It takes about 5.4 eV to lift an electron across the gap of thulium sesquioxide.

What is the gap of CeTmS₃? It is about 1.3 eV.

B₄Rh₄Tm has no gap: it is a metal.

CsCdTmTe₃'s gap is around 2.01 eV.